For MgPtSi, the energy gap is zero.

MgSe is characterized by an energy gap of 4.05 eV.

With an energy gap of around 7.8 eV, MgO is an insulator.

Ca5Mg4(VO4)6 and MgGa2Se4 (I-4) have energy gaps of 2.59 and 2.96 eV, respectively.

Lu0.5Nd0.5VO4 exhibits an energy gap of 3.65 eV.

For LuNiAl, the energy gap is zero.

How wide is the energy gap in Lu0.5Yb0.5VO4? It's around 3.66 eV.

LuNi2B2C is a metallic conductor, and has no energy gap.

E_g(LuPO4) = 8.27 eV.